| Crystal | $E_g$ (eV) |
|---|---|
| La2CaB10O19 | 8.3 |
| LaY | 0 |
| LaSe | 0 |
| Ge5La | 0 |